Cu0.65Ga0.615Ge0.375S2
Band gap: 2.36 eV

Na₂Ga₂SnS₆
Band gap: 2.29 eV